Take the forbidden gap of Y₃Sc₂Al₃O₁₂ to be 6.0 eV. CsYSiS₄ possesses a forbidden gap of around 3.8 eV. How wide is the forbidden gap in CuY₃GeS₇? It's 2.12 eV. For CoGeY, the forbidden gap is zero. MgY₂S₄ is known to have a forbidden gap of 2.38 eV. Ir₃Si₅Y₂ is metallic, so its forbidden gap is 0 eV. With a forbidden gap of around 1.71 eV, Y6Ge2.5S14 is a semiconductor. YB₂Ru₃ is a metal, with no forbidden gap. YH₃ has a 2.45 eV forbidden gap. YCoC is a metal, with no forbidden gap.